Take the band gap of BiOI to be about 1.79 eV.

The accepted value for the band gap of Sr2CaWO6 is about 3.6 eV.

The valence and conduction bands of VOCl are separated by around 2.0 eV.

CaMnGe2O6 has a 3.44 eV band gap.